Eg(LiZnAs) = 1.51 eV. ZnAl2Se4 has a band gap of about 3.5 eV. The band gap in Zn0.07Cd0.93S amounts to 2.5 eV. Zn0.33Cd0.67Se is known to have a band gap of about 1.99 eV.